Sr₃V₂O₈ exhibits a band gap of 3.75 eV.

SrSn(PO₄)₂ has a 3.76 eV band gap.

The accepted value for the band gap of Ag₂SrSiS₄ is 2.08 eV.

The valence and conduction bands of Li₂SrTa₂O₇ are separated by 3.9 eV.

SrO has a wider band gap (5.8 eV) than Sr₂SnS₃F₂ (3.06 eV).

SrY₂S₄ is characterized by a band gap of 3.1 eV.

Sr₂Cu(ClO)₂ possesses a band gap of approximately 2.0 eV.

For Bi₃Sr, the band gap is zero.

Consider Sr₂Mg(BO₃)₂, which has a band gap of about 7.21 eV.